molybdenum(IV) selenide (MoSe2)
Bandgap: 1.1 eV

silver dimolybdate
Bandgap: 2.63 eV